The band gap in cerium fluorosulfide amounts to approximately 2.08 eV. Cerium monoantimonide (CeSb) has no band gap: it is a metal. Consider CeSbSe2O, which has a band gap of around 0.6 eV. What is the band gap of CsCuCe2S6? It is 2.0 eV. What is the band gap of CeInCu2? It has none, as it is a metal. For BaCeCuS3, the band gap is around 1.8 eV.